Measured properties

UIr (P21/c, at low temperature) | lab-measured | magnetic order ferromagnetic
SrNi2P2 (Immm, down to 0.05 K) | lab-measured | magnetic order none
La2NaRuO6 (P21/c, in an incommensurate pattern, probably of two interpenetrating helices, at 4 K, by neutron diffraction, on a powder) | lab-measured | magnetic order antiferromagnetic
ErSi (Cmcm, doubling the 4.2 Å and 3.8 Å axes, by neutron diffraction, on a powder, at low temperature) | lab-measured | magnetic order antiferromagnetic
Cu3Mo2O9 (Pnma, orthorhombic Pnma) | lab-measured | magnetic order antiferromagnetic
EuZnSn (Pnma, by magnetic susceptibility, at low temperature) | lab-measured | magnetic order antiferromagnetic
CrBr2 (C2/m, monoclinic ribbon-chain layered, distorted CdI2-type, 3.7 K) | lab-measured | magnetic order antiferromagnetic
ErMg2 (P63/mmc, at 3.7 K, by neutron diffraction, on a powder) | lab-measured | magnetic order ferromagnetic
Nd2Sn2O7 (Fd-3m, in an all-in/all-out pattern, at 0.06 K) | lab-measured | magnetic order antiferromagnetic
Tm2V2O7 (Fd-3m, of the V moments, for V) | lab-measured | magnetic order ferromagnetic
CsFe2As2 (I4/mmm, down to 2 K, by magnetic susceptibility, on a single crystal) | lab-measured | magnetic order none
Li2Cu(WO4)2 (P-1, collinear, doubling the 5.5 Å axis, at 1.5 K, by neutron diffraction, on a polycrystal) | lab-measured | magnetic order antiferromagnetic
YFe3 (R-3m) | lab-measured | magnetic order ferromagnetic
BaVO3 (Pm-3m, above 20 K, by magnetic susceptibility) | lab-measured | magnetic order none
MgCu3H6Cl2O6 (P-3m1, at low temperature) | lab-measured | magnetic order ferromagnetic
Pb2CoTeO6 (P21/c, at 5 K, by neutron diffraction, on a powder) | lab-measured | magnetic order antiferromagnetic